- H5C5SNO (Pca21, 293 K): unit cell (experimental) a = 11.588 Å, b = 13.724 Å, c = 7.522 Å, 11.50 Å³ per atom
- C4H4F2NO2 (C2/m, 293 K): unit cell (experimental) 9.36 Å³ per atom
- Gd5Si3 (P63/mcm): unit cell (experimental) a = 8.513 Å, c = 6.421 Å, 25.19 Å³ per atom
- C50H52N6O2 (P-1, 100 K): unit cell (experimental) a = 11.53 Å, b = 13.018 Å, c = 15.24 Å